Band gap
- La₅Ge₃: 0 eV
- La₂Co₂Se₂O₃: 1.4 eV